Values from experiment

| composition | value [TPa^-1], lab-measured |
|---|---|
| Bi(BO2)3 (C2, powder): Linear compressibility of alpha-BiB3O6 along the principal x axis (the direction that lengthens, near a) under hydrostatic pressure, averaged over 0-6.5 GPa, up to the phase transition; defined as -(1/L)dL/dP, so the negative value means the crystal expands along x as pressure rises | -6.4 |